Values from experiment

As measured, Se (P3121, powder) is found to have a unit cell of a = 4.366 Å, c = 4.954 Å.
As measured, SrTlPS4 (Pnma, 293 K) is found to have a unit cell of a = 12.299 Å, b = 6.6 Å, c = 8.796 Å, 25.50 Å³ per atom.
C29H23N3O3S (P-1, 291 K) was studied experimentally, and its unit cell equals 10.54 Å³ per atom.
BaCuAs (P63/mmc) was studied experimentally, and its unit cell equals a = 4.372 Å.
C16H14ClNO3S (P1, 273 K) was studied experimentally, and its unit cell equals 10.61 Å³ per atom.
As measured, Na5ReO6 (C2/m) is found to have a unit cell of b = 9.731 Å.
Co1.1Rh1.9O4 (Fd-3m, 300 K) was studied experimentally, and its unit cell equals a = 8.503 Å.
As measured, KAuS5 (Ibam) is found to have a unit cell of a = 8.293 Å, b = 10.746 Å, c = 15.449 Å, 24.59 Å³ per atom.
Cr0.5Mn0.5S (Fm-3m) was studied experimentally, and its unit cell equals a = 5.165 Å.
LaVO4 (I41/amd, powder) was studied experimentally, and its unit cell equals a = 7.457 Å, c = 6.548 Å.
Ba5Nd8Mn4O21 (I4/m) was studied experimentally, and its unit cell equals a = 14.21 Å, c = 5.858 Å, 15.57 Å³ per atom.
CaCu9Sn4 (I4/mcm) was studied experimentally, and its unit cell equals a = 8.63 Å, c = 12.402 Å.
TbMo16O44 (R-3, 293 K) was studied experimentally, and its unit cell equals a = 10.767 Å, c = 27.44 Å, 15.06 Å³ per atom.
As measured, CeAgAs2 (P4/nmm, powder) is found to have a unit cell of a = 4.085 Å, c = 10.482 Å.
CeAsO4 (I41/a, powder) was studied experimentally, and its unit cell equals a = 5.146 Å.
As measured, TiCr2 (Fd-3m) is found to have a unit cell of a = 6.943 Å.
FeSe (P4/nmm, powder, tetragonal PbO-type, 300 K) was studied experimentally, and its unit cell equals a = 3.77 Å.
ZnO (P63mc, wurtzite) was studied experimentally, and its unit cell equals c = 5.204 Å.
Na3HSe (Pm-3m, powder, cubic antiperovskite, 300 K) was studied experimentally, and its unit cell equals a = 4.559 Å.
CaFe4As3 (Pnma, 80 K) was studied experimentally, and its unit cell equals a = 11.866 Å, b = 3.732 Å, c = 11.562 Å, 16.00 Å³ per atom.
Sc0.09Ti2.91O5 (C2/m, doped, lambda, monoclinic, 300 K) was studied experimentally, and its unit cell equals b = 3.792 Å.
As measured, Ag0.841Pd0.159 (Fm-3m, 164 nm) is found to have a unit cell of a = 4.06 Å.
As measured, La3Co29Si4B10 (P4/nmm) is found to have a unit cell of a = 11.287 Å, c = 7.919 Å, 10.97 Å³ per atom.
As measured, CuAsO5H3 (P-1, powder, triclinic geminite, 300 K) is found to have a unit cell of a = 6.421 Å, b = 8.089 Å, c = 15.725 Å.
CeZnPO (R-3m) was studied experimentally, and its unit cell equals a = 4.012 Å, c = 31.21 Å.
As measured, Ca3Co2O6 (R-3c, powder, rhombohedral, hexagonal setting, 35 K) is found to have a unit cell of a = 9.073 Å, c = 10.383 Å.
CePd1.5Al5.5 (P4/mmm, 120 K) was studied experimentally, and its unit cell equals a = 4.23 Å, c = 8.075 Å.
As measured, LaSn3Ru (Pm-3n) is found to have a unit cell of a = 9.773 Å, 23.34 Å³ per atom.
TaON (P21/c, powder, baddeleyite (monoclinic), 300 K) was studied experimentally, and its unit cell equals a = 4.967 Å, b = 5.035 Å, c = 5.183 Å.
As measured, Pb0.94Sr0.06Zr0.53Ti0.47O3 (Cm, pseudotetragonal monoclinic perovskite, 300 K) is found to have a unit cell of c = 4.115 Å.
Au0.50Fe0.50 (Fm-3m, 300 K) was studied experimentally, and its unit cell equals a = 3.908 Å.
As measured, C16H14FeN6S4 (P-1, 293 K) is found to have a unit cell of 12.38 Å³ per atom.